Reported measurements

In the laboratory, VS2 (P-3m1) shows a unit cell of a = 3.22 Å. According to lab measurements, Fe3S4 (R-3m) has a unit cell of a = 3.47 Å, c = 34.5 Å, 17.1 Å³ per atom.